Sr0.25Pb1.75GeSe4 is a semiconductor with a band gap of about 1.45 eV.

TaPbS2 is a metal, with no band gap.